PtNb has a bandgap of 0 eV. It is a metal.

What is the bandgap of silver metaniobate? It is 2.8 eV.

NbS₃ (P21/m) is a narrow-gap material whose bandgap is approximately 0.38 eV.

Niobium(V) bromide (NbBr₅) is a semiconductor whose bandgap is 2.0 eV.

Holmium orthoniobate (HoNbO₄) (Eg = 4.93 eV) is a wide-gap material.

For barium yttrium niobate (Ba₂YNbO₆), the bandgap is 3.8 eV.